Laboratory data

Task: give the experimental result for Cu3AsS4 (Pmn21, optical and photocurrent spectra).
Answer: smallest direct gap 1.44 eV

Q: What smallest direct gap has been measured for GdN (Fm-3m, film, 30 nm, optical absorption, 300 K)?
A: 1.62 eV.

Task: give the experimental result for CaSe (Fm-3m).
Answer: smallest direct gap 4.9 eV

Task: give the experimental result for BaTiO3 (P4mm, film, 540 nm, optical transmission).
Answer: smallest direct gap 3.61 eV

Q: What smallest direct gap has been measured for BaTeO3 (P21/c, powder, diffuse reflectance)?
A: 4.3 eV.

Task: give the experimental result for Cu4TiSe4 (F-43c, powder, cubic, sulvanite-related 2x2x2 superstructure, diffuse reflectance).
Answer: smallest direct gap 1.31 eV

Q: What smallest direct gap has been measured for SrZn2P2 (P-3m1, powder, diffuse reflectance)?
A: 1.89 eV.

Q: What smallest direct gap has been measured for Fe0.94V1.06O3 (R-3c, film, optical absorption)?
A: 1.46 eV.

Q: What smallest direct gap has been measured for Pb0.5Sr0.5Ti0.995Mn0.005O3 (P4mm, optical transmittance)?
A: 4.12 eV.

Q: What smallest direct gap has been measured for Ba0.44Sr0.56TiO3 (Pm-3m, film, cubic perovskite, spectroscopic ellipsometry)?
A: 3.69 eV.

Q: What smallest direct gap has been measured for SnS0.75Se0.25 (Pnma, orthorhombic, UV-Vis transmission)?
A: 1.2 eV.

Task: give the experimental result for ZnCu2SiS4 (Pmn21, electrolyte electroreflectance, along c).
Answer: smallest direct gap 3.43 eV

Task: give the experimental result for GaSe0.63S0.37 (P-6m2, optical absorption, 295 K).
Answer: smallest direct gap 2.28 eV

Task: give the experimental result for Sn0.917In0.083S (Pnma, film, optical absorption).
Answer: smallest direct gap 1.48 eV

Task: give the experimental result for Mo0.995Re0.005Se2 (P63/mmc, optical absorption).
Answer: smallest direct gap 1.5 eV

Task: give the experimental result for In2S3 (I41/amd, film, beta, tetragonal defect spinel).
Answer: smallest direct gap 2.53 eV